Q: What unit cell has been measured for Ca2P2H4O9 (P21/c, 291 K)?
A: 11.2 Å³ per atom.

Q: What unit cell has been measured for CoC6O4N8H6 (C2/c, 293 K)?
A: 10.1 Å³ per atom.

Q: What unit cell has been measured for BaNdFe2O5 (P4/mmm)?
A: a = 3.96 Å, c = 7.65 Å, 13.4 Å³ per atom.

Task: give the experimental result for Ba2CuWO6 (I4/m).
Answer: unit cell a = 5.56 Å, c = 8.64 Å, 13.4 Å³ per atom

Q: What unit cell has been measured for Te0.821Se0.179 (P3121, nanostructure)?
A: c = 5.77 Å.

Q: What unit cell has been measured for SrPdPb (Pnma, powder)?
A: a = 7.66 Å, b = 4.79 Å, c = 8.33 Å.

Task: give the experimental result for NaCaFe2F7 (Fd-3m, 293 K).
Answer: unit cell a = 10.45 Å

Q: What unit cell has been measured for Ba14MnBi11 (I41/acd)?
A: a = 18.63 Å, c = 24.34 Å, 40.6 Å³ per atom.

Q: What unit cell has been measured for Y2Fe17N3.1 (R-3m, 10 K)?
A: a = 8.67 Å, c = 12.72 Å.

Q: What unit cell has been measured for CaHfS3 (Pnma)?
A: a = 6.98 Å, b = 9.54 Å, c = 6.52 Å.

Task: give the experimental result for CsRhF6 (R-3, powder).
Answer: unit cell a = 7.81 Å

Q: What unit cell has been measured for Rb5B19O31 (C2/c)?
A: 12.6 Å³ per atom.

Q: What unit cell has been measured for C5H6ON2S (P21/c, 90 K)?
A: 10.0 Å³ per atom.

Task: give the experimental result for FePt3 (Pm-3m).
Answer: unit cell a = 3.86 Å, 14.4 Å³ per atom

Q: What unit cell has been measured for BaMnO3 (P63/mmc, powder, 4H hexagonal)?
A: a = 5.68 Å, c = 9.36 Å.

Q: What unit cell has been measured for C4H3N3BrCl (P21/c, 293 K)?
A: 13.7 Å³ per atom.